Values from experiment

[measured] K2MnSe2O6 (R-3m, in the basal plane, with the field along a, from the magnetic susceptibility, on a single crystal): Curie-Weiss temperature = -29 K
[measured] CeNiC2 (Amm2, from the magnetic susceptibility, on a polycrystal, for Ce): Curie-Weiss temperature = -26 K
[measured] MnO3Sc (P21/c, roughly, from the magnetic susceptibility): Curie-Weiss temperature = -100 K
[measured] GeV4S8 (F-43m, fitted from 250 to 400 K, from the magnetic susceptibility, on a single crystal): Curie-Weiss temperature = -73 K
[measured] Ta2NiO6 (P42/mnm, from the magnetic susceptibility, on a powder): Curie-Weiss temperature = -32 K
[measured] LiFePO4 (Pnma, give or take 15, a mean over directions, from the magnetic susceptibility, on a single crystal): Curie-Weiss temperature = -78 K
[measured] EuNiGe3 (I4mm, by a Curie–Weiss fit, on a polycrystal, for Eu): Curie-Weiss temperature = 5.3 K
[measured] CrBiO3 (C2/c, fitted between 250 and 400 K, from the magnetic susceptibility, on a polycrystal): Curie-Weiss temperature = -351 K
[measured] DyBiPt (F-43m, from a Curie–Weiss fit, on a single crystal): Curie-Weiss temperature = -15 K
[measured] CeSiRu (P4/nmm, from the magnetic susceptibility, on a polycrystal): Curie-Weiss temperature = -90 K
[measured] CeMg2Cu9 (P63/mmc, in the basal plane, from the magnetic susceptibility, on a single crystal): Curie-Weiss temperature = -1 K
[measured] Ce3Ge6Pd20 (Fm-3m, from the magnetic susceptibility, on a polycrystal): Curie-Weiss temperature = -6.1 K
[measured] NaCrGe2O6 (C2/c, from the magnetic susceptibility, on a polycrystal): Curie-Weiss temperature = 12 K
[measured] NiWO4 (P2/c, along c, by magnetic susceptibility, on a single crystal): Curie-Weiss temperature = -91 K
[measured] Ca3MnZnO6 (R-3c, from a Curie–Weiss fit): Curie-Weiss temperature = -47 K
[measured] Li2IrO3 (Fddd, roughly, from the magnetic susceptibility): Curie-Weiss temperature = 40 K